KBiP2S6 has a 2.3 eV band gap. Take the band gap of Rb4GeP4S12 to be around 3.0 eV. It takes around 2.76 eV to lift an electron across the band gap of AgZnPS4. LaMnPO ($E_g$ = 1.0 eV) is a semiconductor. The conduction band of LuPO4 lies 8.27 eV above its valence band. The band gap of CoP3 is approximately 0.43 eV. Li3GaP2 is a semiconductor. Its band gap is about 2.18 eV. $E_g$(ZnSiP2) = 2.1 eV. The valence and conduction bands of NaGe3P3 are separated by around 2.06 eV. Th3P4 possesses a band gap of about 0.43 eV.